CsGaS3 exhibits a bandgap of 2.78 eV. CsAu(IO3)4 has a 2.6 eV bandgap. Cs2CdSn3Se8 is known to have a bandgap of approximately 2.16 eV. Take the bandgap of CsPbBrCl2 to be 2.88 eV. CsYbZnS3 is characterized by a bandgap of 2.61 eV. It takes approximately 2.08 eV to lift an electron across the bandgap of Cs2Ga2Se5. Cs2WO1.3Cl4.7's bandgap is 1.35 eV. Cesium metavanadate is a wide-gap material with a bandgap of 3.1 eV. CsBa2Nb3O10 has a 3.25 eV bandgap. Caesium antimony chloride (Cs3Sb2Cl9) is a semiconductor. Its bandgap is 3.0 eV.